The band gap of holmium(III) sulfide is about 2.58 eV.

Holmium dodecaboride is metallic, so its band gap is 0 eV.

Holmium hexaboride (HoB6) has a band gap of 0 eV. It is a metal.

For Hg5Tl7, the band gap is zero.

Hg3Te2Cl2 exhibits a band gap of 2.63 eV.

Mercury thiogallate possesses a band gap of 2.84 eV.